Table 7. Bandgap of some solids
Material	$E_g$ (eV)
Rb0.25WO3	0
Pr3WO6Cl3	3.34
Cu6GeWSe8	1.59
strontium nickel tungstate (Sr2NiWO6)	3.17
tungsten hemicarbide (W2C)	0
tungsten diphosphide (WP2)	0